With a forbidden gap of 2.2 eV, K3Sm(AsS4)2 is a semiconductor. Take the forbidden gap of nickel thiogallate to be 1.5 eV.